According to lab measurements, ZrCoSb (F-43m, polycrystal, 96% dense) has a transverse speed of sound of 3.123 km/s.

According to lab measurements, Sr3GaSb3 (P21/c, polycrystal, 98% dense, 300 K) has a transverse speed of sound of 2.13 km/s.

According to lab measurements, V3Si (Pm-3n) has a transverse speed of sound of 3.819 km/s.

According to lab measurements, SiO2 (P3121) has a transverse speed of sound of 4.05 km/s.

According to lab measurements, VSi2 (P6222) has a transverse speed of sound of 5.535 km/s.

According to lab measurements, TiO2 (P42/mnm) has a transverse speed of sound of 5.14 km/s.

In the laboratory, Zn0.74Fe0.18Mg0.08Al1.99O4 (Fd-3m) shows a transverse speed of sound of 4.824 km/s.

In the laboratory, Y (P63/mmc) shows a transverse speed of sound of 2.52 km/s.

According to lab measurements, ZrSbIr (F-43m, polycrystal, 97% dense, 295 K) has a transverse speed of sound of 2.486 km/s.

According to lab measurements, Pt (Fm-3m, polycrystal) has a transverse speed of sound of 1.76 km/s.

In the laboratory, Pb (Fm-3m, 298 K) shows a transverse speed of sound of 0.86 km/s.

According to lab measurements, Cr2AlC (P63/mmc, polycrystal) has a transverse speed of sound of 4.45 km/s.

In the laboratory, ZrCoSb (F-43m) shows a transverse speed of sound of 3.192 km/s.

According to lab measurements, Ti2AlC (P63/mmc, by ultrasonic pulse echo, on a polycrystal) has a transverse speed of sound of 5.3 km/s.

According to lab measurements, AgInSe2 (I-42d, by ultrasonic resonance interference, on a polycrystal) has a transverse speed of sound of 1.51 km/s.

In the laboratory, Cu3SbSe4 (I-42m, polycrystal, 96.6% dense, 295 K) shows a transverse speed of sound of 2.012 km/s.

According to lab measurements, Fe3C (Pnma, polycrystal, 98% dense, 295 K) has a transverse speed of sound of 3.104 km/s.

In the laboratory, La2.81Te4 (I-43d, 295 K) shows a transverse speed of sound of 2.01 km/s.

In the laboratory, Ir (Fm-3m, polycrystal) shows a transverse speed of sound of 3.29 km/s.

In the laboratory, Ca(HO)2 (P-3m1) shows a transverse speed of sound of 3.05 km/s.

According to lab measurements, Zr (P63/mmc, polycrystal) has a transverse speed of sound of 2.361 km/s.

According to lab measurements, Ti3AlC2 (P63/mmc, polycrystal) has a transverse speed of sound of 5.44 km/s.

In the laboratory, SnGa6Te10 (P3121, polycrystal, 97% dense, 298 K) shows a transverse speed of sound of 1.64 km/s.

In the laboratory, VPd3 (I4/mmm, polycrystal) shows a transverse speed of sound of 2.664 km/s.